Gap
- Ag5Pb2O6: 0 eV
- EuAgSeF: 2.11 eV